Tl3NbS4 is a semiconductor with a gap of 2.58 eV. The conduction band of FeNbO4 lies 2.05 eV above its valence band. The valence and conduction bands of Sr5Nb4O15 are separated by 4.04 eV. NbS2 has a gap of 0 eV. It is a metal. Ba3LaNb3O12 possesses a gap of around 4.07 eV. For Hg3NbF6, the gap is zero.